Zn3Ga2Te6's bandgap is 1.53 eV.

What is the bandgap of GeSbBiTe4? It is 0.2 eV.